Zn0.88Mn0.12Te is known to have a band gap of about 2.32 eV. For VAl(TeO4)2, Eg = 2.9 eV. It takes around 0.4 eV to lift an electron across the band gap of Hg2GeTe4. Calcium monotelluride exhibits a band gap of approximately 4.1 eV. The band gap in Tl2InGaTe4 amounts to approximately 0.88 eV. CoGeTe is characterized by a band gap of 0.6 eV.